Values from experiment

formula & method & melting point [K] \\
\hline
C8H6BrN3O2 (P-1) & experiment & 507 \\
Na2MoO4 (P63/mmc) & experiment & 960 \\